Cd₂P₃I and Cs₃ZnI₅ have band gaps of 1.74 and 4.33 eV, respectively. Thallium lead iodide exhibits a band gap of 2.3 eV. It takes approximately 2.28 eV to lift an electron across the band gap of CuH₃C₄IN. C₈H₂₂N₂OBi₂I₈ has a 1.91 eV band gap. How wide is the band gap in rhodium triiodide? It's 1.2 eV.